$E_g$(ZnBi2O6) = 1.8 eV. NaV2O5 exhibits a band gap of approximately 0.9 eV.